For Cu2GeS1.8Se1.2, the band gap is around 1.43 eV.

E_g(platinum disulphide) = 0.95 eV.

Another example is Cs₂Hg₃S₄, with a band gap of 2.81 eV.

Another example is CuBiS₂, with a band gap of approximately 1.65 eV.

ZrRuAs is a metal (E_g = 0 eV).

TiSiRu₂ has a 0.24 eV band gap.

RuPAs is a semiconductor. Its band gap is approximately 0.8 eV.

RuW is metallic, so its band gap is 0 eV.

LuRu₂ is metallic, so its band gap is 0 eV.

The band gap in ruthenium(IV) sulfide (RuS₂) amounts to approximately 1.3 eV.